C₁₄H₁₄N₂O₂ is characterized by a forbidden gap of 2.5 eV.

Take the forbidden gap of YN to be approximately 1.5 eV.

ZnGa₂GeN₄ has a forbidden gap of about 3.02 eV.

Take the forbidden gap of Mg₂PN₃ to be approximately 5.0 eV.

MoN is a metal, with no forbidden gap.

$E_g$(Ca6Sb0.94Bi1.06N2) = 1.1 eV.

CH₆BF₄N₃ has a 6.42 eV forbidden gap.

Li₃GaN₂ ($E_g$ = 4.15 eV) is a wide-gap material.

The accepted value for the forbidden gap of C₂₄H₆₆N₆O₃Bi₃I₁₇ is 1.59 eV.

Ca₃N₂ is a semiconductor. Its forbidden gap is about 1.55 eV.